The band gap of Nb5Se4 is 0 eV, as it is metallic. Gd2SeO2 has a 3.6 eV band gap. The valence and conduction bands of HgGa2Se4 are separated by 1.95 eV. AgGaSnSe4 is a semiconductor whose band gap is approximately 1.7 eV. Li2MgSnSe4 is a semiconductor with a band gap of around 2.62 eV. What is the band gap of Cu2BaSnSe3S? It is 1.55 eV.